Measured properties

Task: give the experimental result for Y8CoIn3 (P63mc, powder).
Answer: unit cell a = 10.37 Å, c = 7.01 Å

Task: give the experimental result for NaZrCuTe3 (Pnma, 113 K).
Answer: unit cell a = 14.34 Å, b = 4.06 Å, c = 10.93 Å

Q: What unit cell has been measured for VO2 (P42/mnm)?
A: a = 4.52 Å, c = 2.87 Å, 9.8 Å³ per atom.

Q: What unit cell has been measured for CsVCl3 (P63/mmc)?
A: a = 7.19 Å, c = 5.99 Å, 26.8 Å³ per atom.

Q: What unit cell has been measured for ZrPd2Al (Fm-3m, polycrystal)?
A: a = 6.39 Å.

Task: give the experimental result for CuRh2O4 (I41/amd, powder, tetragonally distorted spinel, 300 K).
Answer: unit cell a = 6.17 Å, c = 7.9 Å

Q: What unit cell has been measured for Fe5P4H6O20 (C2/c)?
A: 10.5 Å³ per atom.

Q: What unit cell has been measured for AgCrS2 (Cm, powder, monoclinic, 10 K)?
A: a = 13.79 Å, b = 3.5 Å, c = 7.11 Å.

Q: What unit cell has been measured for Co0.91Cu0.09 (Fm-3m, fcc (alpha Co) solid solution)?
A: a = 3.56 Å.

Task: give the experimental result for K2ZnSe2 (Ibam, powder).
Answer: unit cell c = 6.43 Å

Task: give the experimental result for Ag0.8Mg0.2 (Fm-3m).
Answer: unit cell a = 4.11 Å

Q: What unit cell has been measured for H4C2O (P-1, 150 K)?
A: 9.1 Å³ per atom.